The energy gap of PtTh is 0 eV, as it is metallic.

LaPt₅ is a metal, with no energy gap.

CePt₅ is a metal, with no energy gap.

Eg((NH₄)₂PtI₆) = 1.36 eV.